Table 5. Band gap of some solids
Material	E_g (eV)
Ce3Sb4Au3	0.07
PtSb	0
PbSb	0
SbI3	2.3
Al0.4Ga0.6Sb	1.16
Ag5SbS4	1.6
Cs3Bi0.4Sb1.6Br9	2.47
CsHgSbSe3	1.65
Ca6As1.01Sb0.99N2	1.5
Sc(IO3)3	4.52